dithallium tritelluride
Band gap: 0.7 eV

neodymium ditelluride
Band gap: 0.48 eV

LiCu3TiTe4
Band gap: 1.34 eV

rubidium hexabromotellurate(IV) (Rb2TeBr6)
Band gap: 2.19 eV

CoTeO4
Band gap: 2.42 eV

bismuth tellurium iodide (BiTeI)
Band gap: 0.38 eV